Zn2NBr has a band gap of 3.28 eV.

Li3SrMnN3 ($E_g$ = 1.11 eV) is a semiconductor.